Values from experiment

ZnO (P63mc, 1.6 K): Rise of the A-exciton (band-edge) energy per unit Co fraction x on the Zn site in Zn1-xCoxO at 1.6 K; positive means the gap widens (16.9 meV per 1% Co, from 3372.6 meV at x = 0; linear fit for dilute layers) | experimental | value 1690 meV per unit x